Table 7. Bandgap of some solids
Material	E_g (eV)
LaBi2ClO4	2.79
LaPtBN	0
LaMo6S8	0
LaI3	3.3